Cu(OH)Cl
Band-gap energy: 2.4 eV

CsEuCl3
Band-gap energy: 2.91 eV

CsPb2Cl0.93Br4.07
Band-gap energy: 3.88 eV

HfNCl
Band-gap energy: 3.5 eV

CsCl
Band-gap energy: 8.3 eV

TiOCl
Band-gap energy: 1.8 eV

Cs2SnCl5.6Br0.4
Band-gap energy: 3.87 eV

RbCl
Band-gap energy: 8.29 eV

RhSeCl
Band-gap energy: 1.4 eV

C5H6ClN3O2
Band-gap energy: 2.87 eV